URu2Si2
Bandgap: 0 eV

Sn7Ru3
Bandgap: 0 eV

RuBi3
Bandgap: 0 eV

RuS2
Bandgap: 1.3 eV

LaRu2P2
Bandgap: 0 eV

YRuB2
Bandgap: 0 eV